Table 9. Band-gap energy of some solids
Material	E_g (eV)
HfN	0
MnCN2	3.4
MgSnN2	2.3
Mn0.55Zn0.45GeN2	2.6